HoNiSb is a narrow-gap material with a forbidden gap of about 0.15 eV.

MgTi(NiSb)₂ is known to have a forbidden gap of 0.22 eV.

NiMoO₄ (C2/m) is characterized by a forbidden gap of approximately 2.2 eV.

The conduction band of NiCl₂ lies about 4.7 eV above its valence band.

CeNiGe₂ is a metal ($E_g$ = 0 eV).

LaNi is a metal, with no forbidden gap.

SrNi₅As₃ is a metal, with no forbidden gap.

NiGa₂S₄ has a 1.5 eV forbidden gap.

U₃Bi₄Ni₃ exhibits a forbidden gap of 0.1 eV.

Ni is a metal, with no forbidden gap.